Co2MnGa has no forbidden gap: it is a metal. Mn3As2H26S8N10 is characterized by a forbidden gap of about 2.46 eV. MnF2 is known to have a forbidden gap of 9.0 eV. Mn2B is a metallic conductor, and has no forbidden gap. The forbidden gap in LiMn2O4 amounts to around 1.2 eV. MnCd4Te5's forbidden gap is 1.72 eV.